| Material | Eg (eV) |
|---|---|
| Rb2Gd4Cu4S9 | 1.94 |
| BiCuTeO | 0.4 |
| CZTSe (Cu2ZnSnSe4) | 1.0 |
| UCuSn | 0 |